Sr0.95La0.05TiO3 is a wide-gap material whose energy gap is 3.02 eV. Strontium pyroantimonate (Sr₂Sb₂O₇) is known to have an energy gap of about 4.0 eV. The energy gap of Sr(ZnGe)₂ is 0 eV, as it is metallic. Strontium tantalum oxynitride (SrTaO₂N) is a semiconductor. Its energy gap is 2.1 eV. Consider Sr₂FeGe₂S₆O, which has an energy gap of approximately 2.24 eV. SrPd₂Sb₂ is metallic, so its energy gap is 0 eV.